Eg(AgBr0.75I0.25) = 2.45 eV.

The bandgap is 2.55 eV in silver aluminum diselenide (AgAlSe2), against 1.4 eV in AgGa0.5In0.5Se2.

Ag0.25Zn0.75 is metallic, so its bandgap is 0 eV.

The conduction band of Ag2S (monoclinic) lies 1.0 eV above its valence band.

Ag0.5In0.5ZnS2 is a semiconductor with a bandgap of about 1.95 eV.